HoNbO4's energy gap is 4.93 eV.

Zn4B6O12Se ($E_g$ = 4.42 eV) is a wide-gap material.

Sm2Ti2S2O5 has a wider energy gap (2.0 eV) than LaMnPO (1.0 eV).

HoFeO3's energy gap is approximately 2.07 eV.

Consider BaNbO(IO3)5, which has an energy gap of about 3.64 eV.

K3Li2Nb5O15 is characterized by an energy gap of 3.2 eV.

The accepted value for the energy gap of Ca2V2O7 is approximately 2.67 eV.

The conduction band of Ca2InSbO6 lies 4.5 eV above its valence band.

What is the energy gap of RbAu(IO3)4? It is 2.5 eV.